Cs3ZnI5 is a wide-gap material with a band gap of about 4.33 eV. The band gap in BiI0.3Br0.7 amounts to about 0.2 eV.